Laboratory data

Measurements on TmPaO4 (Fm-3m) yield a unit cell of a = 5.339 Å.
By experiment, one obtains for CrNbO4 (P42/mnm) a unit cell of a = 4.648 Å.
Measurements on CsCr0.98Al0.02F4 (P-62m, doped, hexagonal triangular spin tube, 10 K) yield a unit cell of a = 9.569 Å, c = 3.851 Å.
Measurements on Sm2MnCoO6 (P21/c, polycrystal, 295 K) yield a unit cell of a = 5.361 Å, b = 5.564 Å.
By experiment, one obtains for C16H15 (P1, 100 K) a unit cell of 9.04 Å³ per atom.
By experiment, one obtains for CdH10C6S2N4O (P2/c, 100 K) a unit cell of 11.15 Å³ per atom.
By experiment, one obtains for Ho2BiO2 (I4/mmm, powder) a unit cell of a = 3.862 Å.
Measurements on La2Hf2O7 (Fd-3m, polycrystal, 295 K) yield a unit cell of a = 10.792 Å.
Measurements on K3NaCr2O8 (P-3m1) yield a unit cell of a = 5.858 Å, c = 7.523 Å, 15.97 Å³ per atom.
Measurements on CH4O2N5 (P21/c, 20 K) yield a unit cell of 8.45 Å³ per atom.
By experiment, one obtains for Ni50Ti32Hf18 (P21/m) a unit cell of a = 3.051 Å, b = 4.09 Å, c = 4.85 Å.
Measurements on In2Mo15Se19 (R-3c) yield a unit cell of a = 9.688 Å, c = 58.102 Å, 21.87 Å³ per atom.
Measurements on LiBiS2 (Fm-3m) yield a unit cell of a = 5.6 Å.
Measurements on La2CoPtO6 (P21/c, powder, monoclinic double perovskite, P21/n setting, 12 K) yield a unit cell of a = 5.571 Å, b = 5.672 Å, c = 7.888 Å.
By experiment, one obtains for Fe1.96Co0.04O3 (R-3c, 295 K) a unit cell of a = 5.044 Å, c = 13.796 Å.
Measurements on CF4 (C2/c) yield a unit cell of 13.28 Å³ per atom.